IrAsSb
Energy gap: 0.4 eV

In3Ir
Energy gap: 0 eV

Pr3IrO7
Energy gap: 0.5 eV

Sr2CeIrO6
Energy gap: 0.3 eV

Ir5Th
Energy gap: 0 eV

EuIr2
Energy gap: 0 eV